## CH6BF4N3 (R3m, at 1014 nm, optically negative)
Experimental results
birefringence: 0.113

## CdGeP2 (I-42d, at 2100 nm, optically positive)
Experimental results
birefringence: 0.0135